formula, source, unit cell
"MgGeO3 (Pbca, powder, orthopyroxene, 40 K)", lab-measured, "a = 18.8 Å, b = 8.94 Å, c = 5.34 Å"
"Mg3Al2Si3O12 (Ia-3d, 298 K)", lab-measured, "a = 11.46 Å, 9.4 Å³ per atom"
"Gd2CoGa8 (P4/mmm, powder, tetragonal Ho2CoGa8 type)", lab-measured, "a = 4.26 Å, c = 11.1 Å"
YCuS2 (Pnma), lab-measured, "a = 13.45 Å, b = 3.98 Å, c = 6.29 Å, 21.1 Å³ per atom"
NaNdSi6O15 (Cmm2), lab-measured, "a = 7.39 Å, b = 30.87 Å, c = 7.12 Å, 17.6 Å³ per atom"
BaTiF6 (R-3m), lab-measured, "a = 7.37 Å, c = 7.25 Å"
In0.899Pd2.127Cu0.974 (I4/mmm), lab-measured, "a = 4.11 Å, c = 7.1 Å"
NdAgP4O12 (P21/c), lab-measured, 13.2 Å³ per atom
Na3Li3Fe2F12 (Ia-3d), lab-measured, "a = 12.39 Å, 11.9 Å³ per atom"
Ca9B2C4Cl8 (Cmcm), lab-measured, "a = 11.63 Å, b = 13.42 Å, c = 12.09 Å, 20.5 Å³ per atom"
"YPtBi (F-43m, 250 K)", lab-measured, a = 6.65 Å
"C10H14FeN4O12 (P-1, 292 K)", lab-measured, "a = 5.04 Å, b = 9.63 Å, c = 8.13 Å"
CuH20S2N2O14 (P21/c), lab-measured, 8.8 Å³ per atom
Fe0.68Cr0.32As2 (Pnnm), lab-measured, "a = 5.35 Å, b = 6.09 Å, c = 2.91 Å"
Co0.05Fe0.95Si (P213), lab-measured, a = 4.49 Å
Na4Mn3P4O15 (Pna21), lab-measured, "a = 17.99 Å, b = 10.77 Å, c = 6.65 Å, 12.4 Å³ per atom"